Table 4. Bandgap of some solids
Material	$E_g$ (eV)
CoSb₂	0.17
Co₂FeGa	0
CoCl₂	3.35
CoGa₃	0
Co₂B	0
UCoAl	0
Co₃B	0
Ti₃Co	0
Sr₂CrNbO₆	2.36
Cr₂O₃	3.4